AgBi is a metal ($E_g$ = 0 eV).

Al2Ag2Bi2S3Cl8 is a semiconductor. Its band gap is 2.2 eV.

For Bi2W2O9, $E_g$ = 3.0 eV.

SrPd2Bi2 has no band gap: it is a metal.

Cesium bismuth bromide (Cs3Bi2Br9) has a 2.54 eV band gap.

The conduction band of CuBiSCl2 lies 1.44 eV above its valence band.